Forbidden gap
- Gd₂Sn₂O₇: 4.9 eV
- Cu₃GdS₃: 1.62 eV
- Gd₂CuO₄: 1.41 eV
- Gd₂SiO₅: 5.95 eV
- GdCrO₃: 3.21 eV
- CsCdGdSe₃: 2.6 eV
- Gd₂SnSe₅: 1.7 eV
- GdAlO₃: 7.08 eV
- Gd₂SeO₂: 3.6 eV
- Gd₂Cl₃: 0.85 eV